Some typical values of the bandgap are 3.3 eV for Bi0.5Na0.5TiO3 and 0 eV for NaAlSi.